CuInTe2 exhibits an energy gap of about 0.95 eV. The conduction band of Ag0.5In0.5ZnS2 lies 1.95 eV above its valence band. The conduction band of Na3InP2 lies 1.37 eV above its valence band. In2FeS3.6Se0.4 possesses an energy gap of 1.33 eV. YbInCu4 is a metallic conductor, and has no energy gap. InBr exhibits an energy gap of 2.13 eV. CePd2In is metallic, so its energy gap is 0 eV. In8S2.82Te12.18 is a semiconductor whose energy gap is 1.12 eV. Going from EuIr4In2Ge4 to In6S7, the energy gap rises from 0.26 eV to 0.64 eV.